Values from experiment

Task: give the experimental result for F5MnRb2 (P4/mmm, give or take 0.1, by neutron diffraction, on a powder, for Mn).
Answer: ordered moment 3.3 μB